Consider samarium oxide chloride (SmOCl), which has a band gap of 4.74 eV. Consider Bi2OS2, which has a band gap of 0.99 eV. The conduction band of Rh2O3 (I) lies about 1.4 eV above its valence band. For Ba2Sb2O2S3, E_g = 2.78 eV. The band gap of Ni2Mo3O8 (1.7 eV) is narrower than that of yttrium oxide (Y2O3) (5.6 eV). KH3(SeO3)2 is a wide-gap material. Its band gap is 4.88 eV. How wide is the band gap in Zn2InGaO5? It's approximately 3.23 eV. With a band gap of about 5.3 eV, indium borate (InBO3) is an insulator. The accepted value for the band gap of cobaltous iodate (Co(IO3)2) is 3.7 eV.